Task: give the experimental result for GaAs (F-43m, photoluminescence peak, 296 K).
Answer: band gap 1.42 eV

Q: What band gap has been measured for SrLa4Ti4O15 (P-3c1, powder, diffuse reflectance onset)?
A: 3.82 eV.

Task: give the experimental result for RuSe2 (Pa-3, optical absorption).
Answer: band gap 0.76 eV

Task: give the experimental result for In0.75Ga0.25P (P63mc, nanostructure, photoluminescence assigned to band-to-band emission, 10 K).
Answer: band gap 1.6 eV